Reported measurements

| compound | work function [eV], measured |
|---|---|
| Al (Fm-3m, (100) face) | 4.42 |
| Cs2AgBiBr6 (Fm-3m, film, cubic double perovskite) | 4.99 |